Rubidium hexachlorotellurate(IV) is known to have a gap of 2.38 eV. For ditellurium bromide (Te₂Br), Eg = 0.6 eV.